{"formula": "CuIn0.7Al0.3S2 (I-42d, optical transmission)", "source": "measured", "band gap [eV]": 1.92}
{"formula": "GaAs0.77P0.23 (F-43m, spectroscopic ellipsometry, 300 K)", "source": "measured", "band gap [eV]": 1.71}
{"formula": "Na3In2P3 (Cmc21, powder, UV-Vis reflectance)", "source": "measured", "band gap [eV]": 1.27}
{"formula": "Bi2Se3 (R-3m, nanostructure, transient reflectance with band-filling lineshape fit, 10 K)", "source": "measured", "band gap [eV]": 0.18}
{"formula": "CdP4 (P21/c)", "source": "measured", "band gap [eV]": 0.91}
{"formula": "TiBrO (Pmmn, transmittance edge)", "source": "measured", "band gap [eV]": 2.0}
{"formula": "CdSe (F-43m, film, spectroscopic ellipsometry, 295 K)", "source": "measured", "band gap [eV]": 1.74}
{"formula": "Cr2O3 (R-3c, film, corundum, UV-Vis-IR absorption, 300 K)", "source": "measured", "band gap [eV]": 3.0}
{"formula": "InAs0.50Sb0.50 (F-43m, zinc blende, magneto-infrared transmission, 5 K)", "source": "measured", "band gap [eV]": 0.11}
{"formula": "Ag2CrO4 (Pnma, powder, orthorhombic, UV-vis diffuse reflectance)", "source": "measured", "band gap [eV]": 1.82}
{"formula": "ZrSe2 (P-3m1, film)", "source": "measured", "band gap [eV]": 1.15}
{"formula": "GeSe (Pnma, nanostructure, 2.8 nm, diffuse reflectance)", "source": "measured", "band gap [eV]": 1.27}